Zirconium trisulfide (ZrS₃) is known to have a band gap of 2.1 eV.

For Ga₃Zr₅, the band gap is zero.

Another example is SrZn₂P₂, with a band gap of around 1.7 eV.

The band gap is 3.47 eV in Na₆ZnS₄, against 2.61 eV in CsYbZnS₃.

Cd0.908Zn0.092Te has a 1.56 eV band gap.

The valence and conduction bands of ZnYb₂S₄ are separated by around 2.5 eV.

The band gap in Li0.5Zn0.5Ge1.5Ga0.5N3 amounts to 3.27 eV.

With a band gap of approximately 2.34 eV, Zn0.9Mn0.1Ga2Se4 is a semiconductor.

Take the band gap of Ba₂ZnCu₂(SeO)₂ to be about 2.22 eV.